Another example is Pb9Sb22S42, with a band gap of approximately 1.48 eV. The band gap in Ag3SbS3 amounts to about 1.8 eV.